For CsCe2CuSe4, E_g = 1.55 eV.

The bandgap of CeRhGe3 is 0 eV, as it is metallic.

CeCoGe2 has a bandgap of 0 eV. It is a metal.

Ce4Se3O4 is a semiconductor whose bandgap is about 1.69 eV.

For CeMg2Cu9, the bandgap is zero.

For CeRhSn, the bandgap is zero.

CeRh3 has no bandgap: it is a metal.

Cerium niobate exhibits a bandgap of 3.25 eV.

CeFe2Al10 exhibits a bandgap of 0.06 eV.

CeRuSi3 is metallic, so its bandgap is 0 eV.